| Material | Bandgap (eV) |
|---|---|
| RbEuAsS3 | 2.0 |
| HgEuSnS4 | 2.14 |